Table 2. Band gap of some solids
Material	$E_g$ (eV)
Li0.02Mg0.99Zr0.99N2	2.0
LiAsSe2	1.06